Cu3SbSe3 exhibits an energy gap of approximately 0.95 eV.

Cadmium monoantimonide and SbNbO4 have energy gaps of 0.45 and 3.1 eV, respectively.

Nd4InSbS9 has a 2.12 eV energy gap.